Measured properties

| formula | value [1/kbar], experimental |
|---|---|
| C (P63/mmc): Logarithmic pressure derivative d ln(gamma1)/dP of graphite's interlayer band parameter gamma1, which sets the pi-band splitting at K and the near-infrared interband transition energies (not a fundamental gap; graphite is a semimetal), hydrostatic pressure up to 2.79 kbar at room temperature; positive means the splitting widens under compression; uncertainty 0.003 per kbar | 0.028 |